Lu2EuSe4 is characterized by an energy gap of approximately 1.7 eV.

Eu is metallic, so its energy gap is 0 eV.

E_g(LaErS3) = 1.6 eV.

Er is a metallic conductor, and has no energy gap.

Er3GaS6 possesses an energy gap of 3.08 eV.

How wide is the energy gap in SrEr2S4? It's 3.54 eV.

The energy gap of MgEr2S4 is about 2.38 eV.

Another example is DyCrO3, with an energy gap of 3.28 eV.

How wide is the energy gap in CsZnDyTe3? It's approximately 2.12 eV.

CsCdDySe3 has an energy gap of about 2.57 eV.